Take the band gap of LSO to be around 6.6 eV. Chromium silicon tritelluride has a 0.4 eV band gap. NaAlSi has a band gap of 0 eV. It is a metal. With a band gap of around 2.5 eV, Al4SiC4 is a semiconductor. The band gap of SrAuSi3 is 0 eV, as it is metallic. Cu2SiS3 possesses a band gap of 2.56 eV. Ca3SiO is characterized by a band gap of about 0.87 eV. The band gap of calcium disilicide (CaSi2) is 0 eV, as it is metallic. CePtSi2 has no band gap: it is a metal. The accepted value for the band gap of Cu1.97Zn0.98Ge0.09Si0.93Se4 is around 2.04 eV.